Table 1. Bandgap of some solids
Material	Eg (eV)
Bi2OS2	0.99
Mn(BiTe2)2	0.17